Ba2Ca(BO2)6 (E_g = 6.97 eV) is an insulator.

Ga0.995B0.005Se has a 1.96 eV band gap.